Values from experiment

TiO2 (P42/mnm): Hydrostatic pressure coefficient dEg/dP of rutile's direct-forbidden band gap (positive: the gap widens on compression), from deformation potentials measured under uniaxial stress along [001], [100] and [110] | experimental | value 1.17 1e-6 eV/bar